Ga0.878In0.122As0.113Sb0.887 ($E_g$ = 0.58 eV) is a semiconductor. Consider Cs3Sb2Br9, which has a band gap of 2.36 eV.